Values from experiment

| compound | unit cell, measured |
|---|---|
| Sb2Pb2O7 (Fd-3m) | a = 10.4 Å, 12.78 Å³ per atom |
| TlCu1.73Fe0.27Se2 (I4/mmm) | a = 3.917 Å, c = 13.864 Å |
| BiSBr0.95Cl0.05 (Pnma) | a = 8.141 Å, b = 4.06 Å, c = 9.852 Å |
| C3H7O2N (P212121, 295 K) | a = 5.788 Å, b = 6.036 Å, c = 12.342 Å, 8.29 Å³ per atom |
| TiAg2O3 (C2/c) | 13.18 Å³ per atom |
| CdH4C5N2O5 (P21/c, 295 K) | 9.79 Å³ per atom |
| Co2FeAl0.2Si0.8 (Fm-3m) | a = 5.65 Å |
| TiAl (P4/mmm) | c = 4.075 Å |
| PbO2 (P42/mnm) | a = 4.957 Å, c = 3.387 Å, 13.87 Å³ per atom |
| FeS2 (Pa-3) | a = 5.419 Å |
| Ti0.2Zr0.8Co (Pm-3m) | a = 3.164 Å |
| Sr2YCoCu2O7 (Ima2) | a = 22.799 Å, b = 5.452 Å, c = 5.409 Å, 12.93 Å³ per atom |